Cobalt diphosphide is a narrow-gap material with a band gap of approximately 0.34 eV. The accepted value for the band gap of Ag1.5Cu1.5PS4 is about 2.37 eV. It takes about 1.18 eV to lift an electron across the band gap of FeSi₄P₄. With a band gap of 1.55 eV, copper diphosphide is a semiconductor. Lead hexathiohypodiphosphate (Pb₂P₂S₆) (Eg = 2.57 eV) is a semiconductor. AgBi(PSe₃)₂'s band gap is approximately 1.4 eV.